Measured properties

composition, source, NMR chemical shift [ppm]
"NaAlSi3O8 (P-1, relative to aqueous NaCl, at room temperature, by magic-angle-spinning NMR, on a powder, for Na)", measured, -7.1